compound, source, band gap [eV]
"NaSnAs (P63mc, powder, diffuse reflectance)", experimental, 0.65
"Pb3MgNb2O9 (Pm-3m, spectroscopic ellipsometry)", experimental, 3.41
"AlGa(CuTe2)2 (I-42d, optical absorption)", experimental, 1.65
"WO3 (P-1, powder, triclinic, UV-Vis diffuse reflectance)", experimental, 2.59
"La2NiO4 (Cmce, charge-transfer gap from optical and X-ray absorption spectra)", experimental, 4.0
"ZnS (F-43m, optical transmission, 295 K)", experimental, 3.7
"Al0.14Ga0.86N (P63mc, wurtzite, optical transmission)", experimental, 3.6
"Zn0.97In0.03S (F-43m, film, optical absorption)", experimental, 3.5
"CdS (P63mc, film, hexagonal, optical absorption)", experimental, 2.39
"Mn(BiTe2)2 (R-3m, infrared interband onset, 30 K)", experimental, 0.17
"Cu2ZnSnSe4 (I-4, film, optical absorption, 300 K)", experimental, 1.01
"Sn0.943In0.057S (Pnma, film, optical absorption)", experimental, 1.06
"Zn0.98Se0.02O (P63mc, nanostructure, UV-vis absorption with integrating sphere)", experimental, 3.15
"In1.6Ga0.4HgSe4 (I-4, experimental column of Table 2)", experimental, 1.69
"Sb8(Pb3S7)3 (C2/c, powder, diffuse reflectance absorption edge)", experimental, 1.5
"CsPbCO3F (P-6m2, experimental value quoted from Tran et al. 2014)", experimental, 4.1
"WS2 (P63/mmc, few layer, 2 layers, localized electric force microscopy, 300 K)", experimental, 2.21
"Al0.85Ga0.15As0.56Sb0.44 (F-43m, quantum-efficiency edge, 295 K)", experimental, 1.52
"GaTe (C2/m, film, 49 nm, free-exciton peak in cw micro-photoluminescence, 10 K)", experimental, 1.75
"ZnSe0.91Te0.09 (F-43m, photomodulated reflectance, 295 K)", experimental, 2.45
"TmV2BiO8 (I41/amd, diffuse reflectance)", experimental, 2.61
"TlInSe2 (I4/mcm, optical absorption edge, 300 K)", experimental, 1.18
"SrSi2 (P4132, polycrystal, electrical transport)", experimental, 0.04
"EuZn2Sb2 (P-3m1, optical gap less a Burstein-Moss shift estimated with equal band masses, 295 K)", experimental, 0.45
"CuInS2 (I-42d, powder, diffuse reflectance)", experimental, 1.39
"K2CsSb (Fm-3m, film)", experimental, 1.2
"Bi2MoO6 (Pca21, powder, orthorhombic, UV-vis diffuse reflectance)", experimental, 2.78
"BaGa4Se7 (Pc, 80 K)", experimental, 2.91
"Ba2YInSe5 (Cmc21, powder, diffuse reflectance)", experimental, 2.31
"Si (Fd-3m, diamond cubic)", experimental, 1.1
ZnIn2Se4 (I-42m), experimental, 1.74
"CaTiO3 (Pnma, powder, orthorhombic perovskite, UV-vis diffuse reflectance, 300 K)", experimental, 3.62